BiSnSbO₆ has a 2.83 eV forbidden gap.

Ba₂DySbO₆ is characterized by a forbidden gap of around 4.52 eV.

SrCu₂Sb₂ has no forbidden gap: it is a metal.

Sn2SbS1.8Se0.2I3 ($E_g$ = 1.6 eV) is a semiconductor.